The conduction band of BaNbO(IO3)5 lies approximately 3.64 eV above its valence band.

BiOBr0.125I0.875 is known to have an energy gap of about 1.75 eV.